Measured properties

[experimental] Ba3Sn2S7 (P21/c): unit cell = 28.7 Å³ per atom
[experimental] RbFeO2 (Pbca, powder, 300 K): unit cell = a = 5.72 Å, b = 11.51 Å, c = 16.35 Å
[experimental] TlPH2O4 (P-1, 210 K): unit cell = 13.0 Å³ per atom
[experimental] Zn2PN3 (Cmc21, powder): unit cell = a = 9.42 Å, b = 5.44 Å, c = 4.95 Å
[experimental] H7C2SN3 (P21/c, 100 K): unit cell = 9.6 Å³ per atom
[experimental] Mg0.2Cd0.8CO3 (R-3c): unit cell = a = 4.87 Å, c = 16.08 Å
[experimental] Pb3O2Cl0.19Br1.81 (Pnma): unit cell = a = 12.19 Å, b = 5.87 Å, c = 9.8 Å
[experimental] C8H8N2OS (P-1, 296 K): unit cell = 9.8 Å³ per atom
[experimental] NbInO4 (P2/c): unit cell = 12.0 Å³ per atom
[experimental] C5H10P3O2N3Cl4 (P-1, 120 K): unit cell = 13.3 Å³ per atom
[experimental] C5H4ClNO (Cc, 93 K): unit cell = 10.7 Å³ per atom
[experimental] Ce11O20 (P-1): unit cell = 14.7 Å³ per atom
[experimental] Ba2PuPaO6 (Fm-3m, powder): unit cell = a = 8.75 Å
[experimental] TiS2 (P-3m1): unit cell = c = 5.7 Å
[experimental] Al4CoFeMnNi (Pm-3m): unit cell = a = 2.9 Å
[experimental] S (Fddd): unit cell = a = 10.44 Å, b = 12.85 Å, c = 24.37 Å, 25.5 Å³ per atom
[experimental] Ag2S (P21/c): unit cell = 18.9 Å³ per atom
[experimental] KBiSCl2O4 (P212121, 293 K): unit cell = a = 6.38 Å, b = 7.31 Å, c = 15.37 Å, 19.9 Å³ per atom
[experimental] NbO2 (I41/a): unit cell = a = 13.7 Å, c = 5.99 Å, 11.7 Å³ per atom
[experimental] C9H4BN2O2 (P-1, 173 K): unit cell = 11.6 Å³ per atom
[experimental] UPd2Si2 (I4/mmm): unit cell = c = 10.05 Å
[experimental] CsH4C6NO3 (P21/c, 296 K): unit cell = 12.7 Å³ per atom
[experimental] Cs4Pd(PSe4)2 (P21/c): unit cell = a = 7.49 Å, b = 13.34 Å, c = 10.03 Å
[experimental] LuBRh3 (Pm-3m): unit cell = a = 4.12 Å, 14.0 Å³ per atom
[experimental] Zn3As2 (Pn-3m): unit cell = a = 5.81 Å, 19.6 Å³ per atom
[experimental] LiH3CO3 (Pna21, 290 K): unit cell = a = 9.99 Å, b = 6.49 Å, c = 4.85 Å
[experimental] Pr8B7Cl7 (P-1): unit cell = 20.1 Å³ per atom
[experimental] CeRhIn2 (Cmcm, polycrystal): unit cell = a = 4.46 Å
[experimental] LiScO2 (I41/amd, powder): unit cell = a = 4.18 Å, c = 9.36 Å
[experimental] C18H14N4O6Zn (P-1, 296 K): unit cell = 9.8 Å³ per atom
[experimental] LaTi0.25Ni0.75O3 (Pnma): unit cell = c = 5.47 Å
[experimental] CeTiGe3 (P63/mmc, powder): unit cell = a = 6.27 Å, c = 5.88 Å